Table 9. Band-gap energy of some solids
Material	$E_g$ (eV)
OsTi	0
KLaTiO4	4.09
CsTi0.5W1.5O6	3.5
Cs2TiBr2I4	1.04
TiIrSb	2.4
Ti75Nb25	0
Y0.667Cu3Ti4O12	1.8
K0.8Ti1.73Li0.27O4	3.79
La5Ti2AgS5O7	2.2
Sr0.95Ti0.995Cu0.005O3	3.3